Zn2PN3 (Eg = 3.7 eV) is a wide-gap material.

K2ZnSn2Se6 is a semiconductor with a band gap of 1.71 eV.

Another example is RbZn4As3, with a band gap of around 0.58 eV.

With a band gap of 3.1 eV, zinc metatitanate (ZnTiO3) is a wide-gap material.

Going from ZnCd4Te5 to Zn4In2S7, the band gap rises from 1.64 eV to 2.79 eV.

ZnDy2S4 has a band gap of about 3.1 eV.

The valence and conduction bands of Cu2.03Zn1.04Ge0.66Si0.31Se4 are separated by 1.47 eV.

UCo2Zn20 is a metal (Eg = 0 eV).

CaMgZnN2 has a band gap of approximately 2.45 eV.